PbSb has a bandgap of 0 eV. It is a metal.

E_g(CuSbPbS1.5Se1.5) = 1.06 eV.

PbGd2Te4 (E_g = 0.46 eV) is a narrow-gap material.

The conduction band of RbPb2Cl5 lies 4.83 eV above its valence band.

The conduction band of Pb0.94Ge0.06Se lies 0.28 eV above its valence band.

CsPbBr1.2Cl1.8 is a semiconductor with a bandgap of 2.65 eV.